| Compound | $E_g$ (eV) |
|---|---|
| Cu0.635Ga0.62Ge0.375S2 | 2.29 |
| GePb4Se5 | 0.35 |
| CuGe2P3 | 0.9 |
| ZnEuGeS4 | 2.26 |